Measured properties

[measured] Ba(BO2)2 (R3c, at 632.8 nm, along c, 295 K): Piezo-optic coefficient pi33 = d(1/n_e^2)/d(sigma_3): change of the inverse optical permittivity along c (extraordinary) per unit uniaxial stress along [0001], at 632.8 nm and room temperature (the same at constant field and constant induction). Tensile stress is positive, so tension along c lowers n_e: value = 3.7 1e-12 m2/N
[measured] AlNi3 (Pm-3m, 298 K): Elastic strain along [001] per unit uniaxial stress along [001] in Ni3Al at 25 degC (compliance s11; tension positive, so the crystal lengthens along the load), uncertainty 0.15e-12 m2/N: value = 9.27 1e-12 m2/N